YTaN2O and tungsten(VI) dichloride dioxide (WO2Cl2) have energy gaps of 2.1 and 2.8 eV, respectively.

Take the energy gap of CuBi2O4 to be about 1.75 eV.

For SbTaO4, $E_g$ = 3.7 eV.

The conduction band of Bi3SbO7 lies 2.71 eV above its valence band.

What is the energy gap of Rb0.25WO3? It has none, as it is a metal.